With a gap of around 0.48 eV, tetraindium tritelluride is a narrow-gap material.

CdIn2Se4 (α) has a 1.51 eV gap.

Take the gap of AgInGeSe4 to be approximately 1.58 eV.

For InI3 (P21/c), the gap is approximately 2.71 eV.